Measured properties

- Al2TiO5 (Cmcm, powder, orthorhombic pseudobrookite type, Cmcm setting, 300 K): unit cell (measured) a = 3.593 Å, b = 9.431 Å, c = 9.637 Å